Energy gap
- PdS: 1.6 eV
- CdAg2(PS3)2: 2.49 eV